Reported measurements

Q: What unit cell has been measured for GeBi2O5 (Cmc21)?
A: a = 15.67 Å, b = 5.49 Å, c = 5.38 Å, 14.5 Å³ per atom.

Task: give the experimental result for Ba2Cd(BO3)2 (C2/m).
Answer: unit cell b = 5.36 Å

Q: What unit cell has been measured for LuPS4 (P21/c)?
A: 22.9 Å³ per atom.

Q: What unit cell has been measured for PbSiO3 (P2/c)?
A: b = 7.03 Å, c = 13.06 Å.

Task: give the experimental result for Cu0.05HfSe2 (P-3m1).
Answer: unit cell a = 3.75 Å, c = 6.16 Å

Q: What unit cell has been measured for Ce2NiGa12 (P4/nbm, 298 K)?
A: c = 15.51 Å.

Q: What unit cell has been measured for Cs7Au5O2 (Immm)?
A: a = 6 Å, b = 9.57 Å, c = 17.26 Å, 35.4 Å³ per atom.

Q: What unit cell has been measured for Te2MoO7 (P21/c)?
A: 14.5 Å³ per atom.

Q: What unit cell has been measured for CsSb4F13 (I4/m)?
A: a = 9.64 Å, c = 6.79 Å, 17.5 Å³ per atom.

Task: give the experimental result for TiZrHfMoNbH6.05 (Fm-3m, face-centered cubic hydride, 300 K).
Answer: unit cell a = 4.59 Å

Q: What unit cell has been measured for NaCrSiGeO6 (C2/c, 10 K)?
A: a = 9.73 Å, b = 8.77 Å, c = 5.37 Å.

Task: give the experimental result for La2I5 (P21/m, 293 K).
Answer: unit cell a = 8.62 Å, b = 4.4 Å, c = 14.58 Å